| compound | unit cell, measured |
|---|---|
| WSF4 (Pca21) | a = 16.934 Å, b = 5.514 Å, c = 9.46 Å, 18.40 Å³ per atom |
| EuCd2As2 (P-3m1, trigonal CaAl2Si2-type, 300 K) | a = 4.44 Å, c = 7.33 Å |
| BaCu2SnSe4 (Ama2, 298 K) | a = 11.121 Å, b = 11.237 Å, c = 6.753 Å, 26.37 Å³ per atom |
| CuP2H4O4 (P21/c, 100 K) | 10.71 Å³ per atom |
| Na0.98K0.02CN (Pmmn, 5 K) | a = 3.645 Å, b = 5.482 Å, c = 4.825 Å |
| K3NdP2S8 (P21/c, 220 K) | 26.24 Å³ per atom |
| Sr2YbSbO6 (P21/c, powder, 295 K) | a = 5.787 Å, b = 5.8 Å |
| HoSi2Os2 (I4/mmm) | a = 4.125 Å, c = 9.668 Å, 16.45 Å³ per atom |
| Ga4Ge(PbS3)4 (P-421c) | a = 12.673 Å, c = 6.128 Å |
| BaNb2O6 (C2221) | a = 7.88 Å, b = 12.215 Å, c = 10.292 Å, 13.76 Å³ per atom |
| Co3Sn2S1.4Se0.6 (R-3m) | a = 5.389 Å, c = 13.374 Å |
| UH6C5O6 (P21/c, 298 K) | 11.03 Å³ per atom |